Values from experiment

compound, source, unit cell
"WC (P-6m2, powder)", experimental, "a = 2.9 Å, c = 2.84 Å"
"Eu2Ir2O7 (Fd-3m, powder, 295 K)", experimental, a = 10.29 Å
"K2TeS3 (P21/c, 293 K)", experimental, b = 9.06 Å
"U2H14C3S2N2O13F2 (P21, 150 K)", experimental, 10.4 Å³ per atom